lanthanum sesquiselenide
Band gap: 2.3 eV

lanthanum manganese oxide (LaMnO₃)
Band gap: 1.1 eV

Ba₂La₂Zn(WO₆)₂
Band gap: 3.75 eV

LaIn₃
Band gap: 0 eV

La₄FeSb₂S₁₀
Band gap: 1.0 eV

La₂CaB₁₀O₁₉
Band gap: 8.3 eV

La₂CrO₆
Band gap: 2.39 eV

LaPd₂As₂
Band gap: 0 eV

La₃Se₄Cl
Band gap: 1.75 eV

calcium lanthanum sulphide (CaLa₂S₄)
Band gap: 2.7 eV